Band gap
- Cu2MgSn3S8: 1.65 eV
- CuIn5S8: 1.3 eV
- LaOCuS: 3.1 eV
- Cu2OSeO3: 2.5 eV